ScSi
Gap: 0 eV

NbSi2
Gap: 0 eV

CeIrSi3
Gap: 0 eV

Si0.068Ge0.916Sn0.016
Gap: 0.71 eV